The accepted value for the band gap of Ga1.04In0.96P2 is around 1.9 eV.

Ga2SnTa5 is metallic, so its band gap is 0 eV.

Ga0.6In1.4Se3 (E_g = 2.09 eV) is a semiconductor.

LiBa2GaS4 possesses a band gap of approximately 3.54 eV.